formula & method & value [1e-4 /kbar] \\
\hline
CdS (P63mc, powder): Volume compressibility -(1/V)dV/dP of wurtzite CdS over 0 to 27 kbar; positive means the volume shrinks with pressure (15.3e-4 per kbar, or 1.53% per GPa) & experiment & 15.3 \\